Cd0.9766Zn0.0234Te's bandgap is about 1.51 eV. Going from Cd₅Te₄Se to cadmium chloride (CdCl₂), the bandgap rises from 1.43 eV to 6.4 eV. It takes about 2.5 eV to lift an electron across the bandgap of EuCdGeS₄. How wide is the bandgap in cadmium germanium diphosphide (CdGeP₂)? It's 1.8 eV. E_g(Zn0.11Cd0.89Se) = 1.82 eV. For CdTl₂SnSe₄, the bandgap is approximately 1.39 eV. What is the bandgap of Pb0.1Cd0.9I2? It is approximately 2.96 eV. The conduction band of Cd0.2945Hg0.7055Te lies 0.22 eV above its valence band. Another example is K₂Cd(SeO₃)₂, with a bandgap of 4.77 eV.